Laboratory data

| formula | refractive index, measured |
|---|---|
| Na2MoO4 (Fd-3m, powder, at 589 nm) | 1.714 |
| Hg2Cl2 (I4/mmm, at 10600 nm, along c) | 2.45 |